Laboratory data

[measured] TlSe (I4/mcm): electron mass = 0.3 m_e
[measured] InAs (F-43m): electron mass = 0.022 m_e
[measured] Bi2Se3 (R-3m, film, rhombohedral tetradymite, in the basal plane, 1.6 K): electron mass = 0.14 m_e
[measured] InN (P63mc, film, wurtzite): electron mass = 0.04 m_e
[measured] C (Fd-3m, longitudinal): electron mass = 1.4 m_e
[measured] SrTiO3 (I4/mcm): electron mass = 1.4 m_e